For Na2Ga2SiS6, the band gap is 3.93 eV. For CdIn2S4, the band gap is about 2.28 eV. PbGa2GeS6 exhibits a band gap of 2.37 eV. CoC2(SN)2 (E_g = 3.2 eV) is a wide-gap material. The conduction band of Cu2Ga2.4ZnS5.6 lies approximately 2.3 eV above its valence band. With a band gap of about 4.14 eV, MgAl2S4 is a wide-gap material.